Values from experiment

When GdAlO3 (Pnma, as the absorption less the Stokes shift) is measured, the Ce3+ emission energy is 3.72 eV.